formula & method & unit cell \\
\hline
GdF3 (Pnma, orthorhombic beta-YF3 type, Pnma setting, 293 K) & experiment & a = 6.573 Å, b = 6.986 Å, c = 4.39 Å \\
FeS2 (Pa-3) & experiment & a = 5.418 Å, 13.25 Å³ per atom \\
C6H9O7NS (P-1, 93 K) & experiment & 10.75 Å³ per atom \\
YB2Pd2C (I4/mmm) & experiment & c = 10.81 Å \\